The band-gap energy is 0 eV for NdSe, 21.58 eV for Ne, 0 eV for La2Ni2In and 0 eV for La3Ni4Si4.